{"formula": "C (P63/mmc): Logarithmic pressure derivative d ln(gamma1)/dP of graphite's interlayer band parameter gamma1, which sets the pi-band splitting at K (not a fundamental gap; graphite is a semimetal), from Landau-level transitions at pressures up to 2 kbar; positive means the splitting widens under compression; uncertainty 0.004 per kbar", "source": "measured", "value [1/kbar]": 0.024}
{"formula": "C (P63/mmc): Logarithmic pressure derivative d ln(gamma1)/dP of graphite's interlayer band parameter gamma1, which sets the pi-band splitting at K and the near-infrared interband transition energies (not a fundamental gap; graphite is a semimetal), hydrostatic pressure up to 2.79 kbar at room temperature; positive means the splitting widens under compression; uncertainty 0.003 per kbar", "source": "measured", "value [1/kbar]": 0.028}